HfNiSn exhibits a band gap of about 0.49 eV.

E_g(Li2BaSnS4) = 3.07 eV.